The band gap is 0 eV for V₂AsC, 2.16 eV for AlAs, 0 eV for TiAs, 1.15 eV for RhAs₂, 2.23 eV for NaAsS₂ and 1.2 eV for RhAsS.